Take the energy gap of Rb2TiCu2S4 to be around 2.19 eV. BiCuSO (E_g = 1.07 eV) is a semiconductor. Na6Si3S8O has an energy gap of approximately 3.57 eV. It takes about 2.42 eV to lift an electron across the energy gap of Li2CoSnS4. Cd(LuS2)2 exhibits an energy gap of approximately 2.5 eV. NaSn0.5Fe0.5S2 is a semiconductor whose energy gap is 1.5 eV. The energy gap of Ag3AsS3 is about 2.0 eV. The valence and conduction bands of Ag2CdGeS4 are separated by 2.32 eV. For BaZrS3, the energy gap is approximately 1.81 eV. Cu2Sn0.5Si0.5S3 has a 1.4 eV energy gap.